| Compound | Gap (eV) |
|---|---|
| CuAlBr3Cl | 4.39 |
| CsCu2Br3 | 3.89 |
| Cu2V2O7 | 2.2 |
| CuCd2InSe4 | 1.05 |